The band gap of LaCu₅ is 0 eV, as it is metallic. La₃Se₄ is a metal, with no band gap. La₃Se₄Cl possesses a band gap of approximately 1.75 eV. LaMnO₃ is known to have a band gap of approximately 1.1 eV.